Measured properties

Q: What unit cell has been measured for YSiNO2 (Cmcm)?
A: a = 12.16 Å, b = 7.02 Å, c = 9.1 Å, 12.9 Å³ per atom.

Task: give the experimental result for CdBiS2Br (C2/m, 293 K).
Answer: unit cell 24.9 Å³ per atom

Q: What unit cell has been measured for Rb2ZnCl4 (Pnma)?
A: a = 9.22 Å, b = 7.25 Å, c = 12.65 Å, 30.2 Å³ per atom.

Q: What unit cell has been measured for BaMnSbF (P4/nmm, powder)?
A: a = 4.48 Å, c = 9.83 Å.

Q: What unit cell has been measured for BaMn2(AsO4)2 (P-1, triclinic, beta-SrCo2(PO4)2 type, 293 K)?
A: a = 5.8 Å, b = 7.09 Å, c = 9.82 Å.

Q: What unit cell has been measured for C8H8N4O2 (P21/c, 5-layer polytype, 100 K)?
A: a = 6.63 Å, b = 3.96 Å, c = 15.26 Å.

Task: give the experimental result for RbPO2F2 (Pnma).
Answer: unit cell a = 8.15 Å, b = 6.45 Å, c = 7.79 Å

Task: give the experimental result for H4CN (P21/c, 296 K).
Answer: unit cell 6.7 Å³ per atom

Task: give the experimental result for Eu5Cd2Sb5O (Cmcm, 120 K).
Answer: unit cell a = 4.71 Å, b = 21.96 Å, c = 14.6 Å, 29.0 Å³ per atom

Q: What unit cell has been measured for ZnAl1.99Cr0.01O4 (Fd-3m, doped, normal spinel, 300 K)?
A: a = 8.09 Å.

Task: give the experimental result for P2H15C3N3O8 (P-1, 298 K).
Answer: unit cell 9.8 Å³ per atom

Q: What unit cell has been measured for PrTl(MoO4)2 (P4/nnc)?
A: a = 6.32 Å, c = 9.55 Å.

Task: give the experimental result for SmZnSbO (P4/nmm, powder, 293 K).
Answer: unit cell a = 4.13 Å

Q: What unit cell has been measured for HfB2 (P6/mmm, powder, 300 K)?
A: a = 3.14 Å, c = 3.48 Å.

Task: give the experimental result for HoFeO3 (Pnma).
Answer: unit cell a = 5.59 Å, b = 7.6 Å, c = 5.28 Å, 11.2 Å³ per atom

Task: give the experimental result for HoPt3 (Pm-3m).
Answer: unit cell a = 4.06 Å, 16.7 Å³ per atom